CePtIn is metallic, so its band gap is 0 eV.

PrRu4As12 is a metal (E_g = 0 eV).

The valence and conduction bands of praseodymium ruthenate (Pr2Ru2O7) are separated by 0.25 eV.

For PrO2, the band gap is 2.0 eV.

PrRh2Si2 has a band gap of 0 eV. It is a metal.

Praseodymium (Pr) has no band gap: it is a metal.

Pr2TeO2 has a band gap of around 2.6 eV.

E_g(Pr0.5Sr0.5MnO3) = 0.3 eV.

Praseodymium monosilicide (PrSi) has a band gap of 0 eV. It is a metal.

PrOs4Sb12 has no band gap: it is a metal.